Sn2SbS1.5Se0.5I3 has a band gap of 1.55 eV. For BaHf0.176Zr0.824S3, the band gap is approximately 1.88 eV. Cu₂S (chalcocite) is known to have a band gap of 1.2 eV. The accepted value for the band gap of CsDyZnS₃ is about 3.84 eV. The band gap of LaS0.813Se0.187F is around 2.53 eV. RuS1.95 has a band gap of 1.36 eV.